Some typical values of the energy gap are 0 eV for Mn3Pt, 1.11 eV for Li3SrMnN3, 3.0 eV for manganese thiophosphate, 3.4 eV for manganese carbodiimide, 3.8 eV for Mn0.47Zn0.53SiN2, 0.41 eV for Hg0.85Mn0.15Se, 9.0 eV for manganous fluoride (MnF2), 0 eV for Mn5SiB2, 0 eV for elemental manganese (Mn) and 2.52 eV for Zn0.25Mn0.75Ga2Se4.